CdO ($E_g$ = 0.84 eV) is a semiconductor. The band gap in Cd0.9716Zn0.0284Te amounts to 1.53 eV.